Some typical values of the band gap are 0 eV for Hf2Rh, 0 eV for LaRh2, 0 eV for Rh and 0.6 eV for RhSe2.